Laboratory data

compound, source, value [kbar/K]
"KCl (Fm-3m): Product of the volume thermal expansion coefficient and the bulk modulus (thermal pressure coefficient, alpha*K) of rock-salt (B1) KCl, from a thermal equation of state fitted to volumes measured at high pressure and temperature below the B1-B2 transition; uncertainty 0.0005 kbar/K. Positive means that pressure rises on heating at fixed volume", measured, 0.0195